| Compound | E_g (eV) |
|---|---|
| Tb2O3 | 3.8 |
| Sr(RuO3)2 | 0.4 |
| Fe2B2O5 | 3.6 |
| CrO3 | 2.0 |
| SbTaO4 | 3.7 |
| GaTaO4 | 4.61 |